Some typical values of the band gap are 4.77 eV for K2Cd(SeO3)2, 2.02 eV for K4Hf3Se14, 1.63 eV for CsAgSe4 and 1.35 eV for HfS0.51Se1.49.